Na0.5CoO2 (Pmmn, orthorhombic Na-ordered layered Pnmm) by measurement -> magnetic order antiferromagnetic
Co10Ge3O16 (R-3m, with a small uncompensated moment below 20 K, at 5 K, by neutron diffraction, on a powder) by measurement -> magnetic order antiferromagnetic
UCo (I213, from the magnetic susceptibility) by measurement -> magnetic order none
Ba2Y(CuO2)3 (P4/mmm, k = (1/2, 1/2, 0), at 40 K, by neutron diffraction, on coaligned single crystals) by measurement -> magnetic order antiferromagnetic
EuAgSb (P63/mmc) by measurement -> magnetic order antiferromagnetic
Pr2CuO4 (I4/mmm, of the Cu moments, down to 1.5 K, by neutron scattering, on a polycrystal and a single crystal, for Cu) by measurement -> magnetic order antiferromagnetic
RuBr3 (R-3, powder, BiI3-type honeycomb, 3 K) by measurement -> magnetic order antiferromagnetic
Cr2As (P4/nmm, by neutron diffraction, on single crystals and powders) by measurement -> magnetic order antiferromagnetic
GdBiPt (F-43m, powder, half-Heusler (MgAgAs type), 3.6 K) by measurement -> magnetic order antiferromagnetic
OsO2 (P42/mnm, by magnetisation measurements, on a single crystal) by measurement -> magnetic order none
Tm2Fe3Si5 (P4/mnc, tetragonal Sc2Fe3Si5-type) by measurement -> magnetic order antiferromagnetic
GdGe2Ni2 (I4/mmm, of the Gd moments, by magnetic susceptibility and Mössbauer spectroscopy, for Gd) by measurement -> magnetic order antiferromagnetic
Np3Se5 (Pnma, down to 5 K, by magnetic susceptibility, on crushed single crystals) by measurement -> magnetic order antiferromagnetic
SrMnGe2O6 (C2/c, monoclinic clinopyroxene, 2 K) by measurement -> magnetic order antiferromagnetic
Cs2CoCl4 (Pnma, orthorhombic Pnma, 0.08 K) by measurement -> magnetic order antiferromagnetic
YbP (Fm-3m, by neutron diffraction and Mössbauer spectroscopy, at low temperature) by measurement -> magnetic order antiferromagnetic